Reported measurements

compound	unit cell (experimental)
BiSbTeSe2 (R-3m)	a = 4.16 Å, c = 29.41 Å
Rb2MnCl4 (I4/mmm)	a = 5.05 Å, c = 16.14 Å, 29.4 Å³ per atom
CaZn2 (Imma)	a = 4.59 Å, b = 7.34 Å, c = 7.67 Å
MnFe2O4 (Fd-3m)	a = 8.5 Å, 11.0 Å³ per atom
Ba3InIr2O9 (C2/c, powder, monoclinic distorted hexagonal perovskite, 3.4 K)	a = 5.82 Å, b = 10.07 Å, c = 14.46 Å
K3As11 (Pbcn)	a = 10.91 Å, b = 14.53 Å, c = 10.6 Å, 30.0 Å³ per atom
ZnC4N9H5 (P21/c, 296 K)	11.7 Å³ per atom
CsSrI3 (Cmcm)	a = 4.82 Å, b = 15.78 Å, c = 12.38 Å
Lu2Si2O7 (C2/m, 293 K)	a = 6.76 Å, b = 8.84 Å, c = 4.71 Å
Rb0.93Co1.87Se2 (I4/mmm)	a = 3.87 Å
Nb7.23Ni5.77 (R-3m)	c = 27.1 Å
FeWO4 (P2/c)	11.7 Å³ per atom
CaCuAsHO5 (P212121, 293 K)	a = 5.81 Å, b = 7.38 Å, c = 9.21 Å, 11.0 Å³ per atom
Sr3Er2B4O12 (Pna21)	a = 7.22 Å, b = 8.57 Å, c = 15.8 Å, 11.6 Å³ per atom
CsSnCl2.7Br0.3 (Pm-3m)	a = 5.61 Å
LuAuSn (F-43m)	a = 6.57 Å
LiAlSi (F-43m)	a = 5.93 Å
P2PbAu2 (Cmcm)	a = 3.24 Å, b = 11.37 Å, c = 11.22 Å, 20.6 Å³ per atom
C6H23N3NiO7S (P-1, 293 K)	a = 7.24 Å, b = 8.45 Å, c = 12.23 Å
Nb3Al (Pm-3n, polycrystal)	a = 5.18 Å
TbAuIn (P-62m, powder, 1.5 K)	a = 7.64 Å, c = 3.88 Å
C22H18N4O6S2 (P21/c, 123 K)	b = 5.09 Å
SnPHO3 (Cc, nanostructure)	a = 7.07 Å, b = 12.32 Å, c = 4.68 Å
Co2.9Fe1.1N (Pm-3m, 25 nm)	a = 3.75 Å
BaDyFeCuO5 (P4mm)	a = 3.88 Å, c = 7.67 Å
Au (P63/mmc)	a = 2.9 Å, c = 4.88 Å, 17.8 Å³ per atom
CoV2O6 (P-1, powder)	a = 4.81 Å
TbBS3 (Pna21, 298 K)	a = 7.21 Å, b = 6.08 Å, c = 8.72 Å, 19.1 Å³ per atom
Na2MoO4 (Fd-3m, 298 K)	a = 9.11 Å, 13.5 Å³ per atom
V0.84Fe0.19Al0.03O2 (Pnma, doped, ramsdellite-type orthorhombic, Pbnm setting, 298 K)	a = 9.39 Å, b = 2.92 Å, c = 4.9 Å
Zn2AsO5 (P-1)	13.0 Å³ per atom
Sb2S3 (Pnma)	a = 11.28 Å, b = 3.83 Å, c = 11.22 Å, 24.2 Å³ per atom